Going from Cu₇GeSe₅I to K₂Ag₂SnSe₄, the band gap rises from 1.37 eV to 1.8 eV.